CsI possesses an energy gap of about 6.2 eV.

ZrI₂ is known to have an energy gap of around 0.1 eV.

The energy gap of Cs₂NaYI₆ (3.65 eV) is narrower than that of BaBrI (5.58 eV).

Take the energy gap of CdI₂ to be about 3.5 eV.

Cs₂TiI₂Br₄ and Ho₂S₃ have energy gaps of 1.38 and 2.58 eV, respectively.

For HoMo₆Se₈, the energy gap is zero.

HoFeO₃ is known to have an energy gap of 2.07 eV.

The conduction band of Lu0.5Ho0.5VO4 lies 3.68 eV above its valence band.